CsP(HO2)2 (P21/m): Rb fraction x in Cs1-xRbxH2PO4 up to which the monoclinic P21/m structure of CsH2PO4 persists at room temperature; at x = 0.8 itself the crystal is P21/c, and at higher x it is tetragonal I-42d | experimental | value 0.8 Rb fraction x